Table 9. Gap of some solids
Material	Eg (eV)
bismuth trisulfide (Bi2S3)	1.3
Bi2Te2Se	0.3
Ba2FeBiS5	1.28
BiGaTeO6	3.49
Mg3Sb1.2Bi0.8	0.24
DyV2BiO8	2.66
bismuth sulfide bromide	1.88
CsBiGeS4	2.28
Cs3Bi2Br4.44I4.56	2.13
cesium nonachlorodibismuthate (Cs3Bi2Cl9)	3.28